Take the band gap of La₃Ge₂S₈I to be 3.1 eV.

LaTe is metallic, so its band gap is 0 eV.

LaVO₄ is a wide-gap material with a band gap of around 3.5 eV.

LaAgSb₂ is a metallic conductor, and has no band gap.